$E_g$(LiEuAsS3) = 2.0 eV. The conduction band of LiSi2N3 lies about 6.4 eV above its valence band. Another example is Li2PbSiS4, with a band gap of about 2.51 eV. With a band gap of 3.66 eV, Li2BaGeS4 is a wide-gap material.